Measured properties

## SiO2 (Fd-3m): Enthalpy of the transition from low cristobalite (P41212) to high cristobalite (Fd-3m), spread over about 500 to 540 K, per mole of SiO2; positive means the Fd-3m form lies higher (approximate)
Lab-measured results
value: 1300 J/mol

## Fe2P (P-62m, 217 K): Latent heat released by Fe2P on cooling through its first-order paramagnetic-to-ferromagnetic transition at 217 K in zero field (the discontinuous part only, not the whole magnetic ordering energy)
Lab-measured results
value: 26.4 J/mol

## Cu (Fm-3m): Enthalpy of solution of dilute interstitial H in solid copper, per mole of H atoms relative to half an H2 gas molecule, from the Arrhenius slope of the Sieverts solubility at 350 to 450 C (positive = endothermic; uncertainty 1300 J/mol)
Lab-measured results
value: 43000 J/mol

## Sr (Fm-3m, 816 K): Enthalpy of the fcc to bcc transition of Sr at ambient pressure and about 816 K, H(bcc) minus H(fcc); positive means heat is absorbed on forming bcc (uncertainty 230 J/mol)
Lab-measured results
value: 837 J/mol

## BaTiO3 (Pm-3m, 403 K): Latent heat of the transition between cubic (Pm-3m) and tetragonal (P4mm) BaTiO3 at 403 K, high end of the compiled experimental range 196-209 J/mol; positive means the cubic phase has the higher enthalpy
Lab-measured results
value: 209 J/mol